According to lab measurements, KFeS2O8 (C2/m) has a unit cell of 13.7 Å³ per atom.
In the laboratory, AuO2F6 (P-1) shows a unit cell of 13.3 Å³ per atom.
In the laboratory, Cr3S4 (C2/m, powder) shows a unit cell of c = 5.96 Å.
According to lab measurements, Sr2La2Ni(WO6)2 (R-3, powder, 295 K) has a unit cell of a = 5.6 Å, c = 26.58 Å.
According to lab measurements, Cs10Ge2O9 (P21/c) has a unit cell of 26.8 Å³ per atom.
In the laboratory, Mn3As2H24S6N12 (P-1, 293 K) shows a unit cell of 11.0 Å³ per atom.
In the laboratory, Ti2P2O9 (P-1) shows a unit cell of 14.9 Å³ per atom.
According to lab measurements, Ba0.6Sr0.4TiO3 (Pm-3m) has a unit cell of a = 3.96 Å.
According to lab measurements, C7H8N2O2 (P-1, 223 K) has a unit cell of a = 4.46 Å, b = 9.28 Å, c = 10.54 Å.
In the laboratory, Tl2CrO4 (C2/m, 292 K) shows a unit cell of 17.8 Å³ per atom.
In the laboratory, Zr2V3Fe (Fd-3m) shows a unit cell of a = 7.3 Å.
According to lab measurements, C6H15P2ON3 (P-3, 173 K) has a unit cell of a = 7.27 Å, c = 10.95 Å, 9.3 Å³ per atom.